PbO2
Forbidden gap: 1.7 eV

TlPb2Br3I2
Forbidden gap: 2.53 eV